KZrCuSe3 and Cu3NbS3.4Se0.6 have bandgaps of 0.9 and 2.44 eV, respectively.

BaCu3InS4 possesses a bandgap of 2.02 eV.

Cu4SnS4 is characterized by a bandgap of 0.92 eV.

The conduction band of Gd2CuO4 lies about 1.41 eV above its valence band.

The conduction band of CuGa0.3Al0.7O2 lies around 2.1 eV above its valence band.

CuCd2InSe4 is known to have a bandgap of 1.05 eV.

It takes approximately 1.2 eV to lift an electron across the bandgap of Cu2CdGeSe4.

It takes around 1.8 eV to lift an electron across the bandgap of BaCeCuS3.

What is the bandgap of CuTe2Br? It is around 1.2 eV.